Energy gap
- BaTi4O9: 3.7 eV
- Pb2Ti4O9F2: 3.0 eV
- Lu2O3: 5.5 eV
- CaFe2O4: 1.9 eV
- Bi4MoWO12: 2.59 eV
- Al4SiO8: 7.7 eV
- PbO2: 1.7 eV
- PbHfO3: 3.4 eV
- CuAlGaO4: 1.87 eV
- BaMoO4: 4.43 eV